Laboratory data

PtSe2 (P-3m1, monolayer, 1T monolayer, scanning tunnelling spectroscopy, 77 K) | measured | band gap 2.0 eV
WO2Cl2 (Cc, UV-vis diffuse reflectance) | measured | band gap 2.8 eV
Al2Ag2Bi2S3Cl8 (P-62c, powder, diffuse reflectance) | measured | band gap 2.2 eV
BiOI (P4/nmm, powder, tetragonal, UV-vis diffuse reflectance) | measured | band gap 1.83 eV
HfNiSn (F-43m, roughly, above 200 K, from the activation of conduction, on a single crystal) | measured | band gap 0.49 eV
ZnSe (P63mc, photoconductivity maximum, 295 K) | measured | band gap 2.79 eV
SnS0.60Se0.40 (Pnma, diffuse reflectance) | measured | band gap 1.13 eV
Li2MgSnSe4 (Pmn21, powder, orthorhombic diamond-like, UV-vis-NIR diffuse reflectance, 300 K) | measured | band gap 2.62 eV
Ti2O3 (R-3c, corundum, optical conductivity) | measured | band gap 0.2 eV
PbI2 (P63mc, 4-layer polytype, 4.2 K) | measured | band gap 2.56 eV
CdTe (P63mc, film, UV-Vis absorption) | measured | band gap 1.47 eV
PbBi2Te4 (R-3m, rhombohedral, septuple-layer structure, ARPES, 30 K) | measured | band gap 0.2 eV